Sr2Ni0.2Zn0.8TeO6 has a bandgap of around 4.05 eV. The bandgap in Na0.5Bi2.5Nb2O9 amounts to approximately 3.46 eV.